Measured properties

formula & method & elastic constant C12 [GPa] \\
\hline
Ti3Nb2 (Im-3m, 298 K) & experiment & 112 \\
HgSe (F-43m, 300 K) & experiment & 43 \\
Ag0.98Au0.02 (Fm-3m) & experiment & 93 \\
Ni3Fe (Pm-3m) & experiment & 154 \\